Some typical values of the band gap are 4.35 eV for Sr₂SiS₄ and 3.54 eV for Li₄SnS₄.